Table 2. Forbidden gap of some solids
Material	$E_g$ (eV)
LaS0.513Se0.487F	2.35
lanthanum tungsten nitride (LaWN3)	1.2
Na2La2Ti3O10	3.5
lanthanum manganese oxide (LaMnO3)	1.1
lanthanum trichloride	7.0
LaNiSn	0
LaRh5	0
La3Sb4Au3	0.15
La3Rh4Sn13	0
LaIrAs	0